Bi4MoWO12's forbidden gap is 2.59 eV.

With a forbidden gap of 4.03 eV, Li2W2O7 is a wide-gap material.

With a forbidden gap of 1.35 eV, Cs2WO1.3Cl4.7 is a semiconductor.

The forbidden gap is 4.0 eV in Li4WO5, against 1.4 eV in MoWS4.

The forbidden gap is 4.3 eV in KGd(WO4)2, against 3.5 eV in CsZn0.25W1.75O6.

The accepted value for the forbidden gap of WO2Cl2 is approximately 2.8 eV.

The forbidden gap of MoWC2 is 0 eV, as it is metallic.

For Tc3W2, the forbidden gap is zero.